CoCr0.5Dy0.025Fe1.475O4 (Fd-3m) | lab-measured | unit cell a = 8.365 Å
B3H4 (Pna21) | lab-measured | unit cell a = 10.686 Å, b = 8.686 Å, c = 11.351 Å, 9.41 Å³ per atom
GaH14C4N (Pnma, 220 K) | lab-measured | unit cell a = 16.223 Å, b = 7.977 Å, c = 6.043 Å, 9.77 Å³ per atom
In2Ni3.05Se0.62S1.32 (R-3m) | lab-measured | unit cell a = 5.382 Å, c = 13.748 Å
Nb2N (P-31m) | lab-measured | unit cell a = 5.267 Å, c = 4.987 Å
CeSi2Ni2 (I4/mmm) | lab-measured | unit cell a = 4.026 Å, c = 9.556 Å, 15.49 Å³ per atom
Pb2SnO4 (Pbam, orthorhombic ambient phase) | lab-measured | unit cell a = 8.729 Å, b = 8.726 Å, c = 6.297 Å
Ba2YReO6 (Fm-3m, powder, 295 K) | lab-measured | unit cell a = 8.399 Å